Li₂SrTa₂O₇'s gap is 3.9 eV. LiNb0.3Ta0.7O3 exhibits a gap of 4.09 eV. The valence and conduction bands of LaTaO₂N are separated by around 1.9 eV. It takes around 2.6 eV to lift an electron across the gap of Tl₃TaS₄.